Rb2TeBr6
Bandgap: 2.19 eV

Mo6S6Br2
Bandgap: 0 eV

Cs2Sn0.5Ti0.5Br6
Bandgap: 1.82 eV

MgBr2
Bandgap: 8.2 eV